- CaAl4O7 (C2/c, powder, 123 K): Energy of the maximum of the O2- to Fe3+ charge-transfer band (valence band to empty Fe 3d level, an in-gap dopant transition and not the host gap) in the luminescence excitation spectrum at 123 K, for Fe3+ replacing 0.1% of the tetrahedral Al in CaAl4O7: value (measured) 32450 cm-1
- GaAs (P63mc, nanostructure): A1(TO) phonon frequency of a wurtzite GaAs nanowire at the largest uniaxial tension along c (c-axis strain about +2%, basal plane contracting; not biaxial in-plane strain), down from 265.5 cm-1 unstrained. Room temperature: value (measured) 256.6 cm-1
- WS2 (P63/mmc, nanostructure, 19 layers): Frequency of the out-of-plane A1g Raman mode in 2H WS1.76Te0.24 (12% of S replaced by Te), lowered from 422.7 cm-1 in pure WS2 flakes prepared in the same way: value (measured) 411.5 cm-1
- MgB2 (P6/mmm): Approximate position of the sharp Raman peak of the (0001) MgB2/AlB2 superlattice with one Mg plane alternating with one Al plane (n = 1, ordered MgAlB4): value (measured) 941 cm-1
- GaP (F-43m): Approximate frequency of the local vibrational mode of dilute Al in GaP, the limit to which the AlP-like TO and LO branches of Ga(1-x)Al(x)P converge as x goes to 0: value (measured) 440 cm-1
- MnF2 (P42/mnm): Depth (±100 cm-1) of the deep luminescence trap for Mn2+ excitons in MnF2 containing oxygen impurity, positive meaning below the intrinsic exciton level; the same trap was found in five samples of different oxygen content (amounts not stated in the abstract). It is an exciton trap, not a charge transition level: value (measured) 1200 cm-1
- MgTa2O6 (P42/mnm, powder, 295 K): Position of the strongest Raman mode (A1g Ta-O stretch) in MgTa2O6 with oxygen vacancies (blackened by annealing in argon at 1773 K for 10 h; vacancy amount not measured), slightly lower than the 704.9 cm-1 of the as-grown, air-grown crystal; spectral resolution about 1 cm-1: value (measured) 704.3 cm-1
- Bi2Se3 (R-3m, nanostructure, 5 layers): Frequency of the lowest interlayer shear mode (layers sliding in plane) in a Bi2Se3 sheet 5 quintuple layers thick; it rises as the sheet gets thinner and is absent in the bulk: value (measured) 5.8 cm-1
- SrTiO3 (Pm-3m, film): Approximate position of the lower of two infrared reflectance features of (SrTiO3)n/(CaTiO3)n superlattices that remain after subtracting a fitted mix of SrTiO3 and CaTiO3 film spectra, ascribed to Ti-O vibrations at the interfaces: value (measured) 500 cm-1
- CdTe (F-43m, film): Frequency of the MnTe-like LO phonon that appears above the CdTe-like optical band when 10% of the Cd is replaced by Mn (Cd0.9Mn0.1Te): value (measured) 191 cm-1
- HfN (Fm-3m): Lower acoustic-band Raman peak (transverse Hf vibrations near the zone boundary) under 21 GPa of compression without a pressure medium; up from 125 cm-1 at zero pressure: value (measured) 146 cm-1
- ZrN (Fm-3m): Frequency of the longitudinal acoustic band's Raman peak (phonon density-of-states maximum) under a pressure of 32 GPa, up from 232 cm-1 at 0.2 GPa: value (measured) 255 cm-1
- Te (P3121): Photon energy that excites a hole from the shallow acceptor level just above the valence band top of tellurium, at zero magnetic field and liquid-helium temperature; the peak is weak in undoped crystals and much stronger with dilute Bi (or Sb) doping: value (measured) 11 cm-1
- MgF2 (P42/mnm, 300 K): Frequency of the soft Ag Raman mode that appears when rutile MgF2 becomes CaCl2-type (Pnnm), measured at 9.9 GPa and 300 K, just at the transition; it hardens on further compression: value (measured) 58 cm-1
- GeO2 (P3221, 295 K): Wavenumber of the strongest A1 Raman line in quartz-type GeO2 with 6.7% of the Ge replaced by Si, up from 442.2 cm-1 in pure GeO2 (463.6 cm-1 in SiO2): value (measured) 443.4 cm-1
- TaAs (I41md, 295 K): Approximate rise of the zone-centre A1 Raman mode frequency when all Ta is replaced by Nb (x = 1, NbAs minus TaAs; positive is stiffening), at room temperature: value (measured) 16 cm-1
- ZrN (Fm-3m): Frequency of the transverse acoustic band's Raman peak (phonon density-of-states maximum) under a pressure of 32 GPa, up from 179 cm-1 at 0.2 GPa: value (measured) 201 cm-1